The band-gap energy is 1.43 eV for Cu3Cd2In3S8, 2.3 eV for CdFe2O4, 0.53 eV for CdGeAs2, 1.74 eV for CdSe, 2.42 eV for CdS (wurtzite) and 2.24 eV for Mn0.5Cd0.5S.